bismuth selenide (Bi2Se3)
Gap: 0.27 eV

Si3(BiO3)4
Gap: 4.35 eV

Bi2YO4Cl
Gap: 2.5 eV

bismuth tellurobromide
Gap: 0.62 eV

Ba3Sn0.87Bi2.13Se8
Gap: 0.79 eV

Bi0.6Sb1.4Te3
Gap: 0.18 eV